Values from experiment

formula	unit cell (measured)
H19C6NO3 (P21/c, 100 K)	8.29 Å³ per atom